- Gd7Pd3 (P63mc): unit cell (experimental) a = 9.98 Å, c = 6.276 Å, 27.07 Å³ per atom
- RbCdSb (P4/nmm, 100 K): unit cell (experimental) c = 8.549 Å